{"formula": "EuO (Fm-3m, film): Ferromagnetic Curie temperature of a fully relaxed (zero strain) 170 nm (001) EuO film, the reference for a film under +1.0% biaxial tensile strain on the same substrate", "source": "experimental", "value [K]": 69}
{"formula": "CuGeO3 (Pmma): Néel temperature of the antiferromagnetic order induced in CuGeO3 by replacing 0.42% of the Cu (not Ge) with Zn", "source": "experimental", "value [K]": 0.6}